CsEuBr3
Band-gap energy: 2.9 eV

CsIO2F2
Band-gap energy: 4.5 eV

Cs2Mo12Se14
Band-gap energy: 0 eV

Cs2InAgBr6
Band-gap energy: 2.36 eV